Reported measurements

Measurements on BaYFeCuO4.95 (P4mm, 300 K) yield a unit cell of a = 3.873 Å, c = 7.665 Å.

Measurements on Sr2Al3Si3HO13 (Pnma) yield a unit cell of a = 16.355 Å, b = 5.598 Å, c = 10.26 Å, 10.68 Å³ per atom.

Measurements on H5C4O2F (P21/c, 150 K) yield a unit cell of 10.01 Å³ per atom.

Measurements on Zn2P2O7 (C2/c, powder) yield a unit cell of b = 8.273 Å.

By experiment, one obtains for SrB6 (Pm-3m) a unit cell of a = 4.195 Å.

Measurements on Ba5In4Te4S7 (Imm2, 293 K) yield a unit cell of a = 4.376 Å, b = 39.11 Å, c = 7.345 Å, 31.43 Å³ per atom.

By experiment, one obtains for Bi2Te3 (R-3m, rhombohedral tetradymite, hexagonal setting) a unit cell of c = 30.47 Å.

By experiment, one obtains for SrTl2Pd (Cmcm, 273 K) a unit cell of a = 4.496 Å, b = 11.008 Å, c = 8.148 Å, 25.20 Å³ per atom.